Reported measurements

composition, source, unit cell
"NaYbSe2 (R-3m, 298 K)", experimental, c = 20.772 Å
"Fe3P2(H2O3)4 (P21/c, 298 K)", experimental, c = 10.541 Å
"LaBiSe2O (P4/nmm, powder)", experimental, "a = 4.157 Å, c = 14.107 Å"
"IrO2 (P42/mnm, powder)", experimental, a = 4.498 Å
Ni50Ti35Hf15 (P21/m), experimental, "a = 3.025 Å, b = 4.096 Å, c = 4.826 Å"
Nb1.6Zr0.4AlC (P63/mmc), experimental, "a = 3.135 Å, c = 14 Å"
"Er4CdIr (F-43m, powder)", experimental, a = 13.426 Å
LuSi2Ru2 (I4/mmm), experimental, "a = 4.131 Å, c = 9.411 Å, 16.06 Å³ per atom"